Table 7. Bandgap of some solids
Material	Eg (eV)
LaLuO3	5.6
B2LuOs	0
Cu3LuS3	1.5
LiLuF4	11.0
Lu0.5Tm0.5VO4	3.66
CsMgCl3	8.5
Mg3Sb2	0.82
MgZn	0
Mg10Ir19B16	0
MgSiO3	8.8